| Material | Bandgap (eV) |
|---|---|
| SrTi(PO4)2 | 3.6 |
| Ga1.04In0.96P2 | 1.9 |
| Sn3PO4F3 | 4.31 |
| Nb3P | 0 |
| GaP0.5As0.5 | 2.03 |
| Cs6Sn2Se4(PSe5)2 | 2.09 |
| osmium tetraphosphide | 0.4 |
| LaCd3P3 | 0.73 |
| P (black) | 0.3 |
| BaFe2(PO4)2 | 1.5 |